Table 1. Gap of some solids
Material	$E_g$ (eV)
Zr₃Ir	0
Na0.35K0.65AsSe2	2.01